Band gap
- Ag6PS5Cl: 2.01 eV
- Ag2PbGeS4: 1.68 eV